KHfCuSe3 is a semiconductor with a band gap of approximately 1.3 eV. EuErCuS3 possesses a band gap of 1.93 eV.